Values from experiment

[measured] C3H2ONI (P21/c, 120 K): unit cell = 14.7 Å³ per atom
[measured] V2S2O11 (P21/c): unit cell = 13.5 Å³ per atom